| Material | Band-gap energy (eV) |
|---|---|
| AgHgPS4 | 2.63 |
| Ag2F | 0 |
| AgInS2 (chalcopyrite) | 1.9 |
| Ag2MnSnS4 | 2.0 |
| Ag3Sb | 0 |
| CsAgSe4 | 1.63 |